What is the band gap of Eu₃InP₃? It is 0.5 eV.

Ga0.75In0.25Sb possesses a band gap of 0.5 eV.

La₃In is a metal (Eg = 0 eV).

The accepted value for the band gap of BaIn₂Se₄ is 2.62 eV.

How wide is the band gap in CsCdInTe₃? It's 1.78 eV.

Eg(Sr₂TaInO₆) = 3.84 eV.